CsTaGeS5 (Eg = 1.99 eV) is a semiconductor.

LaTaO2N's gap is about 1.9 eV.

Ta3Be2 is metallic, so its gap is 0 eV.

Tantalum monoboride has no gap: it is a metal.